Reported measurements

compound, source, birefringence
"Sn3PO4F3 (R3, at 546 nm)", measured, 0.027
"SiC (R3m, 75-layer polytype, at 584 nm)", measured, 0.041